Laboratory data

FeSi (P213, 1173 K): Equilibrium solubility limit of Ti in cubic B20 FeSi at 900 °C, in atomic percent of all atoms, from the Fe-Si-Ti isothermal section (a solubility, not an energy; Ti beyond this amount forms second phases) by measurement -> value 1 at.% Ti